Bismuth tellurium chloride (BiTeCl) (Eg = 0.7 eV) is a semiconductor.

GaSe0.7Te0.3 is a semiconductor with a band gap of 1.79 eV.

Bi1.5Sb0.5Te1.7Se1.3's band gap is approximately 0.24 eV.

Tantalum ditelluride (TaTe2) is a metal (Eg = 0 eV).

Another example is indium(III) telluride (In2Te3), with a band gap of 1.0 eV.

Another example is rubidium hexachlorotellurate, with a band gap of about 2.38 eV.